The band gap is 4.32 eV for K2Pb3C3O9F2, 1.4 eV for La2Co2Se2O3, 2.59 eV for Ca5Mg4(VO4)6 and 2.46 eV for Fe1.4Ga0.6O3.